For Cs₂InP₂S₇, the forbidden gap is about 3.24 eV.

CsLaGeS₄ is a wide-gap material with a forbidden gap of 3.6 eV.

Consider CsHgSbSe₃, which has a forbidden gap of 1.65 eV.

CsZnPrTe₃'s forbidden gap is 2.12 eV.